Q: What unit cell has been measured for BeS (F-43m, powder, zinc blende (B3), 300 K)?
A: a = 4.87 Å.

Q: What unit cell has been measured for Cs2CuCl4 (Pnma)?
A: a = 9.769 Å, b = 7.607 Å, c = 12.381 Å, 32.86 Å³ per atom.

Task: give the experimental result for SbICl8 (P41).
Answer: unit cell a = 6.98 Å, c = 24.2 Å, 29.48 Å³ per atom

Q: What unit cell has been measured for SrMnGe (P4/nmm)?
A: a = 4.398 Å, c = 7.518 Å, 24.24 Å³ per atom.

Q: What unit cell has been measured for KMnF4 (P21/c, powder, 291 K)?
A: c = 7.706 Å.

Task: give the experimental result for Gd2GeI2 (R-3m, 3-layer polytype, powder).
Answer: unit cell a = 4.253 Å, c = 31.657 Å

Task: give the experimental result for Ca2AlPbF9 (P-1).
Answer: unit cell 13.36 Å³ per atom

Task: give the experimental result for C6H6O5N2 (P21/c, 150 K).
Answer: unit cell 10.14 Å³ per atom

Task: give the experimental result for CuH12C4N2O4 (P21/c, 295 K).
Answer: unit cell 8.71 Å³ per atom

Task: give the experimental result for BaPd(SeO3)2 (C2/c, 293 K).
Answer: unit cell a = 8.083 Å, b = 5.221 Å, c = 16.004 Å

Q: What unit cell has been measured for Ca3Pd (Pnma)?
A: a = 7.699 Å, b = 9.937 Å, c = 6.691 Å.

Task: give the experimental result for Co0.1Ni0.9Zr2 (I4/mcm, 303 K).
Answer: unit cell a = 6.491 Å, c = 5.261 Å

Task: give the experimental result for VN (Fm-3m).
Answer: unit cell a = 4.128 Å, 8.79 Å³ per atom

Task: give the experimental result for TiAl2 (Cmmm).
Answer: unit cell a = 3.959 Å, b = 12.094 Å, c = 4.032 Å, 16.09 Å³ per atom

Task: give the experimental result for SrPSe3 (P21/c).
Answer: unit cell 26.68 Å³ per atom

Q: What unit cell has been measured for K4HgTe3O (P212121, 100 K)?
A: a = 9.02 Å, b = 10.17 Å, c = 14.022 Å, 35.73 Å³ per atom.

Task: give the experimental result for Y2Ge2O7 (P43212).
Answer: unit cell c = 12.376 Å

Q: What unit cell has been measured for LaSb3O9 (P21/m, 293 K)?
A: 13.25 Å³ per atom.

Q: What unit cell has been measured for Dy3ReO7 (C2221)?
A: a = 7.461 Å, b = 10.561 Å, c = 7.457 Å, 13.35 Å³ per atom.

Q: What unit cell has been measured for ScReAl (P63/mmc)?
A: c = 8.552 Å.

Task: give the experimental result for CuCl (F-43m).
Answer: unit cell a = 5.414 Å

Task: give the experimental result for SiNi2O4 (Fd-3m, 296 K).
Answer: unit cell a = 8.044 Å, 9.30 Å³ per atom

Q: What unit cell has been measured for K3ErV2O8 (P-3m1, 293 K)?
A: a = 5.88 Å, c = 7.604 Å, 16.26 Å³ per atom.

Task: give the experimental result for Cs2CoCl4 (Pnma, orthorhombic Pnam, Pnam setting).
Answer: unit cell a = 9.771 Å, b = 12.973 Å, c = 7.401 Å

Q: What unit cell has been measured for KU2Se6 (Immm, 153 K)?
A: a = 4.059 Å, b = 5.558 Å, c = 21.683 Å, 27.17 Å³ per atom.

Task: give the experimental result for GaP0.40Sb0.60 (F-43m, zinc blende).
Answer: unit cell a = 5.835 Å

Q: What unit cell has been measured for LaMnO3 (Pnma)?
A: a = 5.747 Å, b = 7.693 Å, c = 5.537 Å, 12.24 Å³ per atom.

Task: give the experimental result for H4C3SN2O (P21/c, 128 K).
Answer: unit cell 10.45 Å³ per atom

Q: What unit cell has been measured for Fe0.935Sb1.065O4 (P42/mnm, 293 K)?
A: a = 4.625 Å, c = 3.059 Å.

Task: give the experimental result for La2CuO4 (Fmmm).
Answer: unit cell a = 5.365 Å, b = 5.409 Å, c = 13.17 Å, 13.65 Å³ per atom

Q: What unit cell has been measured for H10PtC4N2Cl2O2 (P-1, 100 K)?
A: 10.93 Å³ per atom.

Task: give the experimental result for YCo4Si (P6/mmm, powder, hexagonal CaCu5-type, 300 K).
Answer: unit cell a = 4.955 Å, c = 3.913 Å